Measured properties

formula, source, value [1/GPa]
"Al2SiO5 (Pnma): Linear compressibility of the mean Al-O bond in sillimanite's AlO4 tetrahedron under hydrostatic pressure, 0 to 5.29 GPa; positive means the bond shortens", measured, 0.00118
"FeSb2 (Pnnm, powder, along a): Linear compressibility of the a axis (Pnnm, a = 5.83 A) under hydrostatic pressure (not biaxial strain), -(1/a)(da/dP) at zero pressure from data up to 7.14 GPa; positive means the axis shortens on compression", measured, 0.00223
"CdCO3 (R-3c, powder, 295 K): Linear compressibility of the hexagonal c axis, -d(c/c0)/dP, between about 4 and 10 GPa at room temperature (positive means c shrinks under pressure)", measured, 0.0057
"NiSi (Pmmn, powder): Pressure slope of the orthorhombic spontaneous strain (a - b)/sqrt(2ab) of Pmmn NiSi (positive: the distortion grows with pressure, from 0.0553 at zero pressure), from lattice constants measured at 19 and 29.3 GPa and extrapolated to 0 K with a mean-field fit", measured, 0.00174
"Al2SiO5 (P-1): Linear compressibility of kyanite along the intermediate principal axis of the strain ellipsoid, zero-pressure intercept of a fit to 4.56 GPa (positive means shortening under hydrostatic pressure)", measured, 0.00168
"Ti2InC (P63/mmc, powder, 295 K): Linear pressure coefficient of the relative lattice constant c/c0 (negative: c shrinks under compression), from the fit c/c0 = 1 + beta*P + gamma*P^2 with gamma = +1.8e-5 per GPa^2, quasi-hydrostatic pressure up to 53 GPa", measured, -0.0025
"MgTi2O5 (Cmcm): Approximate linear compressibility -(1/L)(dL/dP) of the longest, 10.0 A axis (c in Cmcm, b in Bbmm) under hydrostatic pressure; positive means the axis shortens", measured, 0.0024
"NbN (P63/mmc, powder): Slope of the relative lattice constant c/c0 with hydrostatic pressure, d(c/c0)/dP, in hexagonal ε-NbN, from a least-squares fit on compression to about 20 GPa (negative means that c shrinks; c0 = 11.2497 Å)", measured, -0.00077
"MgB2 (P6/mmm, powder, 295 K): In-plane linear compressibility, -(1/a) da/dP (positive means a shrinks under hydrostatic pressure), from a fit to room-temperature data up to about 12 GPa", measured, 0.0016
MgTi2O5 (Cmcm): Linear compressibility -(1/d)(dd/dP) of the mean M2-O bond (Ti-rich octahedron) under hydrostatic pressure up to 7.51 GPa; positive means the bond shortens, measured, 0.00148
"In2Se3 (P61, powder): Linear slope d(c/a)/dP of the hexagonal axial ratio of gamma-In2Se3 under hydrostatic pressure up to about 3 GPa at room temperature (c/a = 2.73 at zero pressure); negative means c compresses faster than a", measured, -0.029
"FeSb2 (Pnnm, powder, along a): Linear compressibility of the a axis (Pnnm, a about 5.8 A) under quasi-hydrostatic pressure (not biaxial strain), -(1/a)(da/dP) from a linear fit over 0.7 to 8.1 GPa; positive means the axis shortens on compression", measured, 0.00255
"Ti2SnC (P63/mmc, powder, 295 K): Initial slope of the relative lattice constant c/c0 with quasi-hydrostatic pressure (not biaxial strain): linear term of a quadratic fit up to 49 GPa, whose quadratic term is +1.7e-5 per GPa squared; negative means c shrinks under compression", measured, -0.0022
"BN (P63/mmc, powder): Initial slope d(a/a0)/dP of the relative in-plane lattice constant of hexagonal BN under hydrostatic pressure at room temperature, the linear term of a quadratic fit over 0-9.5 GPa; negative means contraction", measured, -0.00081
MgTi2O5 (Cmcm): Linear compressibility -(1/d)(dd/dP) of the mean M2-O bond (Ti-rich octahedron) in a cation-disordered crystal under hydrostatic pressure up to 7.51 GPa; positive means the bond shortens, measured, 0.00163
"Ti2InC (P63/mmc, powder, along c): Initial slope of the relative lattice constant c/c0 with quasi-hydrostatic pressure (not biaxial strain): linear term of a quadratic fit up to 53 GPa at room temperature. Negative means that c shrinks under compression", measured, -0.0025